What is the band gap of Pd2Se? It has none, as it is a metal.

What is the band gap of CePdAl3? It has none, as it is a metal.

CuPd is a metallic conductor, and has no band gap.

Potassium palladium(II) chloride possesses a band gap of 1.83 eV.

AsPd2 is metallic, so its band gap is 0 eV.

Palladium (Pd) is a metallic conductor, and has no band gap.